Consider Cu2PHO5, which has a band gap of 3.2 eV. It takes 2.21 eV to lift an electron across the band gap of ZnP2 (P41212). WP is a metallic conductor, and has no band gap. Ni12P5 has a band gap of 0 eV. It is a metal. For OsZrP, the band gap is zero. Eg(Cd2P2Se6) = 2.28 eV. PdP2 is known to have a band gap of approximately 0.65 eV. The conduction band of LaZnPO lies 1.5 eV above its valence band. It takes 3.85 eV to lift an electron across the band gap of BiPO4 (P21/c). Zn3Pb3TeP2O14's band gap is 4.9 eV.